## C6H7O6NS2 (P-1, 120 K)
Measured results
unit cell: 10.71 Å³ per atom

## Zn(SbO3)2 (P42/mnm)
Measured results
unit cell: a = 4.653 Å, c = 9.28 Å

## C10H8NO3 (P-1, 293 K)
Measured results
unit cell: 9.50 Å³ per atom

## Zr0.58Hf0.42NiSn (F-43m)
Measured results
unit cell: a = 6.101 Å

## Yb2CdSe4 (Fd-3m)
Measured results
unit cell: a = 11.528 Å, 27.36 Å³ per atom

## H2C2N (P21/c, 315 K)
Measured results
unit cell: 10.66 Å³ per atom

## C2SeN2 (Pbca, 200 K)
Measured results
unit cell: a = 6.847 Å, b = 12.815 Å, c = 8.632 Å, 18.94 Å³ per atom

## TlBiS2 (R-3m)
Measured results
unit cell: a = 4.104 Å, c = 21.93 Å

## Tb5Ni2In4 (Pbam, powder, 130 K)
Measured results
unit cell: b = 17.893 Å

## FeSbS (P21/c)
Measured results
unit cell: 16.59 Å³ per atom

## BaCa2Si3O9 (P-1)
Measured results
unit cell: 13.19 Å³ per atom

## CeInCuAg (Fm-3m)
Measured results
unit cell: a = 6.967 Å